Values from experiment

formula & method & unit cell \\
\hline
Rb2GeSe3 (C2/m) & experiment & 33.99 Å³ per atom \\
YNi2Ga3 (P6/mmm, polycrystal) & experiment & a = 8.778 Å, c = 4.143 Å \\
Y3Ni13B2 (P6/mmm, powder, 233 K) & experiment & a = 4.959 Å, c = 10.919 Å \\
BiSeI (Pnma, 293 K) & experiment & a = 8.697 Å, b = 4.221 Å, c = 10.574 Å, 32.34 Å³ per atom \\